The valence and conduction bands of KBiS2 (alloy) are separated by 1.23 eV. How wide is the band gap in LaBiSSeO? It's 0.5 eV.